[lab-measured] AlHO2 (Cmc21, 298.15 K): standard entropy = 37.19 J/(mol K)
[lab-measured] LiBH4 (Pnma, 298.15 K): standard entropy = 75.84 J/(mol K)
[lab-measured] Tl (P63/mmc, 298.15 K): standard entropy = 64.2 J/(mol K)
[lab-measured] AlHO2 (Pnma, at 298 K): standard entropy = 35.3 J/(mol K)
[lab-measured] Bi8Se7 (P-3m1, powder, 298 K): standard entropy = 814.9 J/(mol K)
[lab-measured] BN (P63/mmc, 298.15 K): standard entropy = 15 J/(mol K)
[lab-measured] Re2O7 (P212121, 298.15 K): standard entropy = 207.1 J/(mol K)
[lab-measured] KCl (Fm-3m, 298.15 K): standard entropy = 82.6 J/(mol K)
[lab-measured] Ge3Bi2Te6 (R3m, powder, 298 K): standard entropy = 553.7 J/(mol K)
[lab-measured] KBH4 (Fm-3m, powder, 298.15 K): standard entropy = 106.3 J/(mol K)
[lab-measured] CuAsO5.5H4 (P-1, powder, triclinic pushcharovskite, 298.15 K): standard entropy = 176.4 J/(mol K)
[lab-measured] Cs2UO4 (I4/mmm, 298.15 K): standard entropy = 219.7 J/(mol K)
[lab-measured] CaAl2Si2O8 (P-1, powder, anorthite (triclinic feldspar), 298.15 K): standard entropy = 199.3 J/(mol K)
[lab-measured] Sn (I41/amd, 298.15 K): standard entropy = 51.2 J/(mol K)
[lab-measured] CaMgSi2O6 (C2/c, 298.15 K): standard entropy = 142.7 J/(mol K)
[lab-measured] Y0.142857B0.857143 (Pm-3m, 300 K): standard entropy = 13.5 J/(mol K)